Lanthanum oxide iodide (LaOI) is known to have a bandgap of 4.82 eV. LaRh2As2 is a metallic conductor, and has no bandgap. For LaRh5, the bandgap is zero. Consider lanthanum dititanate, which has a bandgap of approximately 3.8 eV. How wide is the bandgap in LaBS3? It's about 3.18 eV. Lanthanum gallium oxide (LaGaO3) has a bandgap of approximately 4.4 eV. What is the bandgap of LaPt2Si2? It has none, as it is a metal. La2CaB10O19 is known to have a bandgap of 8.3 eV. Co4La3Sn13 is a metal, with no bandgap. Lanthanum rhodium oxide is a semiconductor with a bandgap of 1.6 eV.